| Crystal | Eg (eV) |
|---|---|
| Mg2NiH4 | 1.68 |
| MgTa2O6 | 4.28 |
| Mg2Ge0.4Si0.6 | 0.75 |
| MgTe | 3.5 |